rhodium diarsenide
Band gap: 1.15 eV

Rh2Ga9
Band gap: 0 eV

Ge10Rh4Y5
Band gap: 0 eV

Ce2Rh3Si5
Band gap: 0 eV